Table 8. Bandgap of some solids
Material	Eg (eV)
CaCe2S4	2.15
CaS	4.4